Energy gap
- Na₂CuSbS₃: 1.8 eV
- Sr₂ScO₃CuS: 3.17 eV
- Cu₆GeWSe₈: 1.59 eV
- SrCu₂O₂: 3.3 eV
- InCuSeS: 1.2 eV
- K₂Cu₂Sn₂Se₆: 1.04 eV
- CuNb₃O₈: 1.3 eV
- lanthanum copper oxytelluride: 2.31 eV
- Cu₂BaSnSe₄: 1.72 eV
- Cu0.75Ni0.25: 0 eV